Ag₈GeS₆
Band-gap energy: 1.39 eV

K₃Sm(AsS₄)₂
Band-gap energy: 2.2 eV